| Material | E_g (eV) |
|---|---|
| CsPbBrCl₂ | 2.88 |
| Pb3.0SBr1.2I2.8 | 2.26 |